The band gap of P₃Pd₇ is 0 eV, as it is metallic. Take the band gap of MnPSe₃ to be about 2.27 eV. BaNb₂P₂O₁₁ exhibits a band gap of approximately 3.55 eV. The conduction band of In3As1.989P1.011 lies 0.7 eV above its valence band. OsP₄ and FePSe₃ have band gaps of 0.4 and 1.3 eV, respectively. The valence and conduction bands of CsAgPSe₃ are separated by about 2.55 eV. Nb₂P₅ is a metallic conductor, and has no band gap. With a band gap of approximately 2.24 eV, Cs₃AuP₂Se₈ is a semiconductor. Na₃PS₄'s band gap is 4.05 eV.